formula	value (measured) [1e-3 1/kbar]
MnCr2O4 (Fd-3m): relative change of the magnetic ordering temperature with pressure, d(ln T_N)/dP	1.7
MnNi2Sb (Fm-3m): Relative rise of the ferromagnetic Curie temperature per kbar of hydrostatic pressure (not uniaxial stress), (1/Tc)(dTc/dp); positive means that compression raises Tc	9